Table 3. Band gap of some solids
Material	$E_g$ (eV)
RbGeBr3	2.74
AgGaGe2Se6	2.15
Ge0.946Sn0.054	0.61
Ru2Ge3 (high-temperature)	0.34
Ag6Ge10P12	0.76
Ge10Ir4Y5	0